Table 3. Band gap of some solids
Material	$E_g$ (eV)
LaOMnAs	1.07
Pr0.5Sr0.5MnO3	0.3
Co2MnGe	0
MnV2O6	1.31
Mn2O3	0.45
La2MnNiO6	1.4
MnCdTe2	2.1
Co2MnGa	0
MnCd4Te5	1.72
Cd0.89Mn0.11Te	1.75